Experimental results

Measurements on ZnO (P63mc, to the rock-salt structure, at room temperature, by x-ray diffraction, on a powder) yield a transition pressure of 10.1 GPa.

Measurements on TbVO4 (I41/amd, to a scheelite-type structure, at room temperature, by synchrotron x-ray diffraction, on a powder) yield a transition pressure of 6.4 GPa.